Band gap
- cadmium osmate (Cd2Os2O7): 0.08 eV
- cadmium tellurite: 3.9 eV